Table 6. Band gap of some solids
Material	Eg (eV)
KLaTiO4	4.09
K2Au2SnS4	2.78
K2TeI6	1.38
K2Zn3Se4	3.0